Experimental results

[experimental] SrAl4 (I4/mmm): Charge-density-wave ordering temperature of undoped SrAl4, the reference for a Ba-substituted series in which it falls as Ba replaces Sr and vanishes near 50% Ba: value = 236 K
[experimental] CH4N2S (P21/c, powder): Temperature at which ordered monoclinic (P21/c) ammonium thiocyanate turns on heating into the orthorhombic (Pbcm) phase with orientationally disordered ammonium ions, under a hydrostatic pressure of 100 MPa (364 K at 0.1 MPa): value = 334 K
[experimental] Eu(AlGa)2 (I4/mmm): Magnetic ordering temperature (paramagnet to incommensurate basal-plane transverse spin density wave of Eu moments) with Ga on 20% of the Al (4d) sites, EuGa2.4Al1.6: value = 17.8 K
[experimental] CaFe(SiO3)2 (C2/c, powder): Néel temperature, below which ferromagnetic Fe chains order antiparallel to their neighbouring chains (inflection of the susceptibility): value = 35.4 K
[experimental] Eu(CoP)2 (I4/mmm, powder): Neel temperature of the antiferromagnetic (presumably helical) order of Eu in EuCo2P2 with 5% of Co replaced by Ni, down from 67.9 K undoped: value = 64.96 K
[experimental] SnSe (Fm-3m, film): Approximate temperature at which rock-salt Sn0.5Pb0.5Se (50% of Sn replaced by Pb) starts to transform on cooling to the layered orthorhombic GeS-type (Pnma) structure. The transition is reversible and hysteretic, and ends near 80 K: value = 150 K
[experimental] Sm2MnNiO6 (P21/c, film): Ferromagnetic Curie temperature of a film with 19% Ni/Mn antisite disorder (Ni and Mn swapped; share of Ni-Ni neighbours by EXAFS, 50% being random); down from 150.1 K at 5%: value = 140.1 K
[experimental] Hf (P63/mmc): Temperature at which hafnium (4.9 at% Zr) transforms from hcp (stable below) to bcc (stable above), with no applied pressure: value = 2025 K
[experimental] VO2 (P42/mnm): Insulator-to-metal transition temperature (monoclinic M2 to rutile, loss of V-V pairing order) of a crystal with 0.7% of V replaced by Al (nominal); raised from about 340 K in pure VO2 (another crystal of the same nominal composition gave 344 K): value = 347 K
[experimental] NbTe2 (P-3m1): Lower bound, not a transition point, on the temperature at which monoclinic C2/m (1T'') NbTe2 would turn into trigonal octahedral 1T: on heating from room temperature no transition peak appears and C2/m persists until the crystals decompose at about this temperature: value = 800 K
[experimental] PtSe2 (P-3m1, nanostructure, 5 layers): Néel temperature (antiferromagnetic order, inferred from resistance against temperature) of semiconducting five-layer PtSe2 with about 5.5% of its Pt replaced by Fe, at the highest gate-set hole density measured: value = 52 K
[experimental] Cr (Im-3m): Néel temperature (commensurate antiferromagnetic order) of Cr with 15.3 at.% Fe, lowered from 311 K in pure Cr: value = 49 K
[experimental] MnO (Fm-3m, film, (001) face): Antiferromagnetic ordering (Neel) temperature at the surface of a 10-monolayer MnO(001) film on Ag(001); 23 K above the bulk value of 122 K, a rise the authors attribute to screening by the metal substrate: value = 145 K
[experimental] Fe3GeTe2 (P63/mmc): Ferromagnetic Curie temperature of Fe3-δGeTe2 with δ = 0.16 Fe vacancies per formula unit: value = 205 K
[experimental] MnSiN2 (Pna21, powder): Temperature of a second magnetic transition in MnSiN2, 10 K below the Néel temperature, attributed to the collinear G-type antiferromagnet becoming slightly canted on cooling: value = 433 K
[experimental] Sr2FeClO3 (P4/nmm, powder): Néel temperature of Sr2FeO3Cl, from the temperature dependence of the Mössbauer hyperfine field. Below it the Fe3+ spins order antiferromagnetically within each Fe plane (checkerboard, k = (1/2 1/2 0)), with moments lying in the basal plane: value = 311 K
[experimental] CuInSe2 (I-42d, powder): Cu/In order-disorder temperature (chalcopyrite order below, cation-disordered sphalerite above) of CuInSe2 in equilibrium with Cu2In4Se7 and InSe, from the crossing of the two phases' measured EMF lines: value = 1050 K
[experimental] GaSb (F-43m, film, 10 nm): Ferromagnetic Curie temperature of GaSb with a nominal 2.3% of the Ga replaced by Mn (as-grown 10 nm film): value = 25 K
[experimental] MnSb (P63/mmc, polycrystal): Antiferromagnetic Neel temperature (approximate) with 70% of the Mn in ferromagnetic MnSb replaced by Cr, Mn0.3Cr0.7Sb: value = 520 K
[experimental] CsBr (Pm-3m): Melting temperature of CsBr at a pressure of 38 GPa, up from 909 K at ambient pressure. The pressure was reached by shock compression, not statically: this is the temperature of the just-melted shocked state, taken to lie on the equilibrium melting curve (not that of the superheated solid): value = 4150 K
[experimental] Cr2CdO4 (Fd-3m): Magnitude of the Curie-Weiss temperature of cubic, paramagnetic CdCr2O4; the Cr-Cr coupling is antiferromagnetic (theta is negative in chi = C/(T - theta)), so parallel Cr spins are disfavoured: value = 88.97 K
[experimental] GdCo5 (P6/mmm): Curie temperature (ferrimagnetic order) of GdCo3.75Ni1.25, with 25% of the Co replaced by Ni, down from 1000 K in GdCo5: value = 730 K
[experimental] CeRuPO (P4/nmm): Curie temperature (ferromagnetic order) under 0.87 GPa of hydrostatic pressure, down from 14 K at ambient pressure: value = 10.16 K
[experimental] GdCo5 (P6/mmm, powder): Ferrimagnetic compensation temperature of GdCo3Ni2, with 40% of the Co replaced by Ni, taken where the magnetization changes sign on warming in zero applied field: value = 235 K